formula & method & unit cell \\
\hline
K2PH3O5 (P21/c) & experiment & 12.65 Å³ per atom \\
Mo0.869Ti0.120C0.011 (Im-3m) & experiment & a = 3.149 Å \\